Bandgap
- Na8Mn2(Ge2Se6)2: 1.95 eV
- NaCu5S3: 0.49 eV
- NaAsSe2: 1.87 eV
- Na2In2GeSe6: 2.47 eV
- Na2Ga2SnS6: 2.29 eV
- Cs2NaVCl6: 2.64 eV